Measured properties

compound	value (experimental) [1e20 cm-3]
TiO2 (I41/amd, film): Hall density of conduction electrons in a polycrystalline anatase film with Sb on 1.4% of cation sites (Sb acts as a donor; the undoped film was too resistive to measure)	1.2